Laboratory data

formula & method & optical gap [eV] \\
\hline
C8H6Cl2N2 (Pca21, polarized transmittance, along b, 294 K) & experiment & 3.8 \\